Band gap
- C22H22N2O2S2: 2.73 eV
- Cd2GeO4: 3.15 eV